The band gap is 0 eV for Mg, 0.54 eV for Mg2Ge, 1.6 eV for Mg3P2 and 0.28 eV for Mg3Sb1.5Bi0.5.